Laboratory data

Sc (P63/mmc, 300 K) was studied experimentally, and its elastic constant C33 equals 106.2 GPa.
SnO2 (P42/mnm) was studied experimentally, and its elastic constant C33 equals 449 GPa.
As measured, YAl3(BO3)4 (R32, 295 K) is found to have an elastic constant C33 of 270.9 GPa.
Mn0.98Mg0.01Ca0.01CO3 (R-3c) was studied experimentally, and its elastic constant C33 equals 132.6 GPa.
LiTaO3 (R3c, 296 K) was studied experimentally, and its elastic constant C33 equals 275.7 GPa.
As measured, CdS (P63mc) is found to have an elastic constant C33 of 94.4 GPa.